Table 5. Band-gap energy of some solids
Material	$E_g$ (eV)
Cd2NF	2.48
lead chloride fluoride	5.2